Experimental results

compound, source, linear thermal expansion coefficient [10⁻⁶/K]
"Ca2MgSi2O7 (P-421m, powder, along c, 273 K)", experimental, 5.3
"Pb (Fm-3m, 293 K)", experimental, 29
"Y5.64Yb0.3Er0.06WO12 (R-3, along c, 303 to 573 K)", experimental, 8.7
"Ti2SC (P63/mmc, powder, along c, 298 to 1073 K)", experimental, 8.7
"Y2Si2O7 (C2/m, powder, along c, 293.15 to 1473.15 K)", experimental, 2.2
"MoB2 (P6/mmm, powder, in the basal plane, 300 K)", experimental, 6.4
"MgAgSb (F-43m, powder, 300 to 693 K)", experimental, 21
"Bi6Te2O15 (Pnma, powder, orthorhombic pingguite, along a, 298 K)", experimental, 9.3